GaP0.2As0.8 (Eg = 1.65 eV) is a semiconductor.

Take the band gap of Ga0.917In0.083As0.079Sb0.921 to be 0.62 eV.

Eg(Cu₃AsS₃) = 1.0 eV.

Take the band gap of CdAs₂ to be approximately 1.0 eV.

The valence and conduction bands of Ba₂As₂S₅ are separated by 2.02 eV.

Consider IrSi₃As₃, which has a band gap of approximately 1.2 eV.

Consider NdZnAsO, which has a band gap of 1.9 eV.

The band gap in ZnAs₂ amounts to 0.92 eV.

The band gap of GeAs₂ is 1.06 eV.

What is the band gap of As₄S₄? It is approximately 2.5 eV.